Bandgap
- NbReSi: 0 eV
- Re7B3: 0 eV
- V3Re7: 0 eV
- Re6Se8Cl2: 1.58 eV
- ReSi2: 0.13 eV
- Re: 0 eV